Values from experiment

SrRuO3 (Pnma, film, distorted perovskite, pseudocubic description, 10 K) | measured | saturation moment per atom 0.25 μB